The accepted value for the band gap of LaZrO₂N is about 2.8 eV. The accepted value for the band gap of Ga0.999Eu0.001N is 3.39 eV.